BaO
Bandgap: 4.0 eV

Ba3In2Ag2Se2O5
Bandgap: 1.44 eV

Be22Mo
Bandgap: 0 eV

BeAl2O4
Bandgap: 9.0 eV